| Crystal | Forbidden gap (eV) |
|---|---|
| Na0.35K0.65AsSe2 | 2.01 |
| KThCuS3 | 2.95 |
| KEuPSe4 | 1.88 |
| K2SrTa2O7 | 3.8 |
| KHgSbSe3 | 1.85 |
| KCeSe4 | 1.59 |
| K4Hf3Se14 | 2.02 |
| potassium pentadecaphosphide (KP15) | 1.8 |
| KEuGeS4 | 1.71 |
| K2La2Ti3O10 | 3.6 |